Measured properties

According to lab measurements, SnO2 (P42/mnm) has an elastic constant C12 of 177 GPa.